Cs2MnP2Se6
Band gap: 2.19 eV

Eu3InP3
Band gap: 0.5 eV

KEuPSe4
Band gap: 1.88 eV

Cd4P2Cl3
Band gap: 2.21 eV